| Compound | Band gap (eV) |
|---|---|
| La5Ti2CuS5O7 | 1.9 |
| La2S3 | 2.8 |
| BiS2 | 1.1 |
| C10H4N4S4 | 2.61 |
| CuCo2S4 | 0 |
| C14H8S2 | 3.25 |